K2Cu2GeS4 is a semiconductor with a gap of 2.3 eV.

The gap of BaCuTeF (2.3 eV) is narrower than that of CuSeO3 (3.9 eV).

The valence and conduction bands of Cu0.68Ga0.64Ge0.35S2 are separated by 2.3 eV.

$E_g$(CuSm3GeS7) = 2.29 eV.

The gap of Sr0.95Ti0.995Cu0.005O3 is about 3.3 eV.

The gap in Cu2Se amounts to 1.2 eV.

What is the gap of KCu4Se3? It has none, as it is a metal.

The gap of BaCu2Ge0.3Sn0.7Se4 is around 1.57 eV.

Another example is Cu3TaSe4, with a gap of around 2.35 eV.